Gap
- LiCu₃TiS₄: 2.23 eV
- NaInSnS₄: 2.4 eV
- Ba₂Sb₂O₂S₃: 2.78 eV
- ZnSb₂O₆: 3.38 eV
- CuSbPbS1.5Se1.5: 1.06 eV
- Cs3Sb1.48Bi0.52Cl9: 2.83 eV